Ce4Sb3
Band gap: 0 eV

GaAs0.25Sb0.75
Band gap: 0.68 eV

CrSb2
Band gap: 0.16 eV

InSbMoO6
Band gap: 2.9 eV